What is the band gap of Mn2AlB2? It has none, as it is a metal.

The band gap of CaMnGe2O6 is about 3.44 eV.

Going from Yb(MnSb)2 to BiMnVO5, the band gap rises from 0.4 eV to 1.8 eV.

Tl2Mn2O7 is a semiconductor with a band gap of approximately 1.6 eV.

For MnSb2S4, the band gap is about 1.0 eV.

With a band gap of 3.39 eV, SrMnGe2O6 is a wide-gap material.

Consider Ca3Mn2O7, which has a band gap of around 1.29 eV.

The accepted value for the band gap of Na2MnGe2Se6 is 1.93 eV.

Cu2MnSnS4 is a semiconductor with a band gap of 1.59 eV.